[measured] Fe2GeO4 (Fd-3m, powder, 293 K): Resistance to hydrostatic compression, as the adiabatic bulk modulus (-V dP/dV) times the molar volume, at room temperature; with 44.80 cm3/mol this is a bulk modulus of 1.85 Mbar (185 GPa): value = 82.9 Mbar cm3/mol